{"formula": "SrNi2P2 (Immm)", "source": "measured", "superconducting temperature [K]": 1.4}
{"formula": "Rh3Bi14 (Fddd, by heat capacity, on single crystals)", "source": "measured", "superconducting temperature [K]": 2.9}
{"formula": "BaSbPt (P-6m2, by heat capacity, on single crystals)", "source": "measured", "superconducting temperature [K]": 1.6}
{"formula": "Ba2YCu3O7 (Pmmm, by magnetisation measurements, on detwinned single crystals)", "source": "measured", "superconducting temperature [K]": 90}
{"formula": "CeIr2 (Fd-3m)", "source": "measured", "superconducting temperature [K]": 0.25}
{"formula": "NbReSi (Ima2, by dc magnetisation, on a polycrystal)", "source": "measured", "superconducting temperature [K]": 6.3}
{"formula": "Ru7B3 (P63mc, from the bulk magnetisation, on a single crystal)", "source": "measured", "superconducting temperature [K]": 2.6}
{"formula": "CaPtAs (I41md, by resistivity and heat capacity, on a polycrystal)", "source": "measured", "superconducting temperature [K]": 1.5}